Nb5Se4 is metallic, so its forbidden gap is 0 eV.

LiNb0.75Ta0.25O3's forbidden gap is 4.1 eV.